Lutetium dicarbide (LuC₂) is metallic, so its bandgap is 0 eV. The bandgap of CoLu₃ is 0 eV, as it is metallic. What is the bandgap of Lu0.5Dy0.5VO4? It is around 3.64 eV. LuRh₅ has a bandgap of 0 eV. It is a metal.